CuGaSnSe₄ exhibits a band gap of 1.42 eV.

Cu₂BaSnSeS₃ has a band gap of 1.8 eV.

HgEuSnS₄ is a semiconductor with a band gap of 2.14 eV.

SnS0.3Se0.7 is a semiconductor with a band gap of about 0.91 eV.